Some typical values of the energy gap are 3.0 eV for K₂Zn₃Se₄, 2.95 eV for KThCuS₃, 4.1 eV for K₃Ta₃Si₂O₁₃ and 10.8 eV for KF.